Cadmium iodide's band gap is 3.5 eV.

The band gap in Bi4O5I2 amounts to 2.18 eV.

Cobalt(II) iodate possesses a band gap of about 3.7 eV.

Caesium iodide (CsI) has a wider band gap (6.2 eV) than calcium diiodide (6.0 eV).

For silver tetraiodobismuthate (AgBiI4), Eg = 1.72 eV.

Consider CsNiI3, which has a band gap of 1.47 eV.

Elemental iodine (I) is a semiconductor whose band gap is approximately 1.3 eV.

BiOIO3 is a wide-gap material with a band gap of around 3.2 eV.

For vanadium triiodide, Eg = 0.7 eV.